Measured properties

Cr3Te4 (C2/m): Change of the ferromagnetic Curie temperature per kbar of hydrostatic pressure up to 5 kbar, from magnetic induction, in Cr3Te4 quenched from 1000 C; negative means compression lowers it. Hydrostatic compression, not biaxial strain | lab-measured | value -5.9 K/kbar